RuW is a metal, with no bandgap. The conduction band of RuAsS lies 1.2 eV above its valence band. The bandgap in Sr(RuO3)2 amounts to about 0.4 eV. Cr3Ru is a metallic conductor, and has no bandgap. The bandgap of TiSiRu2 is 0.24 eV. What is the bandgap of Nb0.6Ru0.4? It has none, as it is a metal.